| Crystal | Bandgap (eV) |
|---|---|
| Rh4Sn13Sr3 | 0 |
| SrLaCuS3 | 1.86 |